Cs2SnBr4.25Cl1.75 is known to have a band gap of 3.33 eV. Cs₂AgBr₂I has a band gap of 3.53 eV. La₃AsS₅Br₂ has a wider band gap (2.83 eV) than InSb₂Se₄Br (1.35 eV). It takes about 3.36 eV to lift an electron across the band gap of CaBi₄Ti₄O₁₅. BiO₂ ($E_g$ = 2.0 eV) is a semiconductor. BiNa is a metallic conductor, and has no band gap. What is the band gap of AgBiSe₂? It is 0.6 eV. CeV₂BiO₈ exhibits a band gap of 1.69 eV. How wide is the band gap in BiGdO₃? It's 2.25 eV.